Table 8. Energy gap of some solids
Material	Eg (eV)
Cs₂BiAgBr₆	2.19
Cs₂HgSe₂	2.9
CsCe₂CuSe₄	1.55
CsHgYSe₃	2.54
Cs₂HfCl₆	5.6
CsCuZrS₃	1.42
Cs₃Bi₂Br₉	2.54
Cs₂MgSn₃Se₈	1.92
Cs₂SnP₂Se₆	2.06
Cs₂TiAg₂S₄	2.44